Measured properties

## FeAsS (P21/c, 298.15 K)
Measured results
heat capacity: 68.43 J/(mol K)

## Cu3Sn (Cmcm, polycrystal, 295 K)
Measured results
heat capacity: 100.8 J/(mol K)

## LiBO2 (P21/c, 298.15 K)
Measured results
heat capacity: 59.8 J/(mol K)

## CdSe (P63mc, 298 K)
Measured results
heat capacity: 49.4 J/(mol K)